Experimental results

| compound | value [pF/m], measured |
|---|---|
| GeO2 (P42/mnm, in the basal plane): Static (1 kHz, stress-free) absolute permittivity perpendicular to c of the alpha-quartz-type (P3221) phase of GeO2 at room temperature; the value of that phase itself, not a difference from rutile (uncertainty 5 pF/m; vacuum is 8.854 pF/m) | 61 |